Table 4. Bandgap of some solids
Material	$E_g$ (eV)
NdNiO₃	0.2
Ba₂LaBiO₆	1.6
BaSn(PO₄)₂	3.65
Ti₄O₇	0.25